Table 1. Energy gap of some solids
Material	Eg (eV)
TaBe12	0
RbBe2BO3F2	8.18